Experimental results

According to lab measurements, VH14C4N2Cl2O (C2/c, 180 K) has a unit cell of 10.23 Å³ per atom. According to lab measurements, KCa10P7O28 (R3c, 295 K) has a unit cell of a = 10.463 Å, c = 37.241 Å, 12.79 Å³ per atom. In the laboratory, LiCaSi2 (Pnma) shows a unit cell of a = 7.98 Å, b = 3.8 Å, c = 10.69 Å, 20.26 Å³ per atom. In the laboratory, K3NaMnCl6 (R-3c) shows a unit cell of a = 12.097 Å, c = 13.956 Å, 26.80 Å³ per atom. According to lab measurements, La4Se3O4 (Amm2) has a unit cell of a = 8.579 Å. In the laboratory, CH10N2O4 (Pnma, orthorhombic, Pnma setting, 10 K) shows a unit cell of a = 12.047 Å, b = 4.452 Å, c = 11.023 Å. In the laboratory, MgVCuO4 (Cmcm) shows a unit cell of a = 5.693 Å, b = 8.706 Å, c = 6.279 Å. According to lab measurements, H12OsC2SN2Cl3 (P21/c, 293 K) has a unit cell of 11.84 Å³ per atom. According to lab measurements, CoP4H24C6N2O16 (P21/c, 125 K) has a unit cell of 8.18 Å³ per atom. According to lab measurements, CaTiSiO5 (P21/c) has a unit cell of a = 6.555 Å. In the laboratory, KCNO (I4/mcm, 295 K) shows a unit cell of a = 6.091 Å, c = 7.052 Å. According to lab measurements, Li3Pb (Fm-3m) has a unit cell of a = 6.687 Å, 18.69 Å³ per atom. According to lab measurements, BaRu0.65Fe0.35O3 (P63/mmc, 6-layer polytype, 300 K) has a unit cell of a = 5.731 Å, c = 14.077 Å. In the laboratory, LiAlC16Cl12O4F24 (P21, 150 K) shows a unit cell of 14.77 Å³ per atom. According to lab measurements, Na0.95Li0.05Al0.91Fe0.07Mn0.02AsO4.27H0.27F0.73 (C2/c, 293 K) has a unit cell of a = 6.579 Å, b = 8.507 Å, c = 7.021 Å. In the laboratory, In2P3H3O9 (P63/m, 293 K) shows a unit cell of a = 8.252 Å, c = 7.693 Å, 13.34 Å³ per atom.